With a bandgap of 2.05 eV, Cs₃Bi₂I₆Br₃ is a semiconductor. Cesium cadmium tribromide is a wide-gap material with a bandgap of 4.1 eV. Bismuth selenobromide's bandgap is around 1.5 eV. Another example is Pb₄SeBr₆, with a bandgap of around 1.6 eV.